Band gap
- Au5Ba: 0 eV
- CsBaAsS4: 2.91 eV
- BaFe2(PO4)2: 1.5 eV
- BaScCuS3: 2.06 eV
- Ba2Cd2Cu2S5: 2.21 eV
- BaZnBO3F: 5.56 eV
- Ba3LaNb3O12: 4.07 eV
- BaNbO(IO3)5: 3.64 eV
- BaCu13: 0 eV
- BaSe: 3.7 eV